Experimental results

- C (R-3m, 298.16 K): Enthalpy of the transition from ordinary graphite to cubic diamond at 298 K, H(diamond) minus H(graphite), per mole of C, +/-85; positive means diamond lies higher. The reference is ordinary (normally hexagonal) graphite, not pure rhombohedral graphite: value (experimental) 1896 J/mol (international joules)